Some typical values of the band gap are 2.88 eV for Y3GaS6, 0 eV for SmMo6S8, 2.6 eV for CdLa2S4, 2.29 eV for Pb2GeS4, 1.16 eV for CuInS1.2Se0.8 and 0.78 eV for FeAsS.